## BN (P63/mmc, along c, 295 K)
Experimental results
thermal conductivity of the isotopically enriched crystal: 4.5 W/(m K)